Laboratory data

[measured] Ca3Co2O6 (R-3c, trigonal, for Co): ordered moment = 5.2 μB
[measured] CuMnO2 (C2/m, powder, for Mn, 4 K): ordered moment = 3 μB
[measured] TbFe2Ge2 (I4/mmm, powder, ThCr2Si2-type tetragonal, for Tb, 1.5 K): ordered moment = 7.7 μB
[measured] DyZrSb (I4/mmm, powder, for Dy, 2 K): ordered moment = 4.6 μB
[measured] MnPS1.5Se1.5 (R-3, layered rhombohedral, MnPSe3 type, for Mn, 15 K): ordered moment = 4.4 μB
[measured] CeIn3 (Pm-3m, for Ce): ordered moment = 0.48 μB
[measured] Na0.8FeAs (P4/nmm, for Fe): ordered moment = 0.13 μB
[measured] NpSe (Fm-3m, for Np): ordered moment = 1.3 μB
[measured] MnSO4 (Cmcm, powder, for Mn, 4.2 K): ordered moment = 4.8 μB
[measured] DyTiGe (P4/nmm, powder, for Dy, 2 K): ordered moment = 9.4 μB
[measured] Cu0.966Zn0.034GeO3 (Pmma, for Cu): ordered moment = 0.22 μB
[measured] MnCo1.56Ge0.44 (P63/mmc, powder, hexagonal Laves, 2x2x1 superstructure of MgZn2 type, for Mn, 1.8 K): ordered moment = 3.1 μB
[measured] MnWO4 (P2/c, wolframite, monoclinic P2/c, for Mn, 9 K): ordered moment = 4.5 μB
[measured] K1.7Fe4O7H0.3 (P-31m, for Fe, 4 K): ordered moment = 4.2 μB
[measured] PrCrO3 (Pnma, powder, orthorhombic perovskite, for Cr, 10 K): ordered moment = 2.3 μB
[measured] Cu0.983Ni0.017GeO3 (Pmma, for Cu): ordered moment = 0.06 μB